Consider Li2BaSnS4, which has a bandgap of about 3.07 eV.

How wide is the bandgap in CsBa2Nb3O10? It's 3.25 eV.

CsBaAsS4 is characterized by a bandgap of 2.91 eV.

The bandgap of Ba2In2Si3O10S is approximately 4.64 eV.

BaCdGeSe4's bandgap is 1.77 eV.

The accepted value for the bandgap of Ba4Ge3S9Cl2 is approximately 2.91 eV.